[experimental] Ti (P63/mmc, 1173 to 1273 K): Linear thermal expansion coefficient of Ti after the change from hcp to bcc (beta), over 900 to 1000 degC: value = 13.8 1e-6 1/K
[experimental] Ti (P6/mmm, 300 K): Volumetric thermal expansion coefficient of omega-Ti at 300 K under a pressure of 8.1 GPa (approximate; the value itself, not a change). It is lower than the 25.09e-6 1/K measured at 300 K on omega-Ti recovered to ambient pressure: value = 14.8 1e-6 1/K
[experimental] AlCr2C (P63/mmc, 298 to 1073 K): In-plane (a-axis) linear thermal expansion coefficient of Cr2(Al,Ge)C over 25-800 degC, which stays essentially unchanged (within ±1e-6 1/K) as Ge replaces Al from Cr2AlC to Cr2GeC: value = 14 1e-6 1/K